## LaGaO3 (R-3c): GaO6 octahedral tilt angle about each pseudocubic axis (Glazer a-a-a- angle, not the rotation about the threefold axis) of R-3c LaGaO3 at a hydrostatic pressure of 8.127 GPa; absolute value, barely changed from 6.56(7) degrees at 2.356 GPa
Experimental results
value: 6.45 degree